SrPd2As2 (I4/mmm, powder, ThCr2Si2-type, collapsed tetragonal) by measurement -> unit cell a = 4.376 Å, c = 10.167 Å
MnSi (P213) by measurement -> unit cell a = 4.56 Å
ZnBi (P63mc) by measurement -> unit cell a = 4.576 Å, c = 7.377 Å, 33.44 Å³ per atom
Mo4ReSi3 (I4/mcm, tetragonal D8m (W5Si3 type), 300 K) by measurement -> unit cell a = 9.59 Å, c = 4.911 Å
CsNi2Se2 (I4/mmm) by measurement -> unit cell a = 3.988 Å, c = 14.419 Å
Er5Pd2In4 (Pbam, polycrystal, 295 K) by measurement -> unit cell a = 7.951 Å, b = 17.985 Å
Dy2CuB8O16 (P21/c) by measurement -> unit cell 9.87 Å³ per atom
EuVO4 (I41/amd, powder) by measurement -> unit cell a = 7.21 Å, c = 6.36 Å
RbI3 (Pnma) by measurement -> unit cell a = 10.908 Å, b = 6.655 Å, c = 9.711 Å
CeSi2Ir3 (Imma) by measurement -> unit cell a = 7.184 Å, b = 9.737 Å, c = 5.602 Å, 16.33 Å³ per atom
Mo0.94Fe0.06 (Im-3m) by measurement -> unit cell a = 3.136 Å
WC (P-6m2, 300 K) by measurement -> unit cell a = 2.906 Å, c = 2.838 Å, 10.38 Å³ per atom
Er0.75Gd0.25VO4 (I41/amd, 298 K) by measurement -> unit cell a = 7.119 Å, c = 6.288 Å
Ca2SnGe2 (P4/mbm) by measurement -> unit cell a = 7.486 Å, c = 4.456 Å
As2O3 (P21/c) by measurement -> unit cell 16.56 Å³ per atom
CdIn2O4 (Fd-3m) by measurement -> unit cell a = 9.164 Å
SrAg2Sn2 (I4/mmm) by measurement -> unit cell a = 4.67 Å, c = 11.73 Å, 25.58 Å³ per atom
H10C4N2O (P21/c, 150 K) by measurement -> unit cell 8.20 Å³ per atom
C8H16Br2CrO2 (P-1, 203 K) by measurement -> unit cell 9.59 Å³ per atom
ErAu (Cmcm) by measurement -> unit cell a = 3.65 Å, b = 10.81 Å, c = 4.58 Å
EuFe2As2 (Fmmm) by measurement -> unit cell a = 5.498 Å, b = 5.555 Å, c = 12.059 Å, 18.41 Å³ per atom
LiFeP2O7 (P21, powder) by measurement -> unit cell a = 4.809 Å, b = 8.057 Å, c = 6.928 Å
C3H4N3 (P21/c, 93 K) by measurement -> unit cell 9.10 Å³ per atom
PuRh3 (Pm-3m, powder) by measurement -> unit cell a = 4.042 Å